How wide is the gap in Zn0.05Cd0.95S? It's 2.48 eV.

Zn3In2S6 exhibits a gap of 2.81 eV.

How wide is the gap in ZnO? It's around 3.35 eV.

With a gap of 3.04 eV, Cu2ZnSiS4 is a wide-gap material.